Ti0.997V0.003O2 has a band gap of about 3.16 eV. Uranium metal is a metallic conductor, and has no band gap. What is the band gap of UCu5? It has none, as it is a metal. UAlRh has no band gap: it is a metal.